The accepted value for the band gap of Gd2FeSbO7 is 2.15 eV.

The band gap of Gd4O4Se3 (1.46 eV) is narrower than that of gadolinium orthosilicate (5.95 eV).

Gadolinium niobate (GdNbO4) exhibits a band gap of around 4.93 eV.

For gadolinium orthoferrite, the band gap is 2.21 eV.

GdRh3B has a band gap of 0 eV. It is a metal.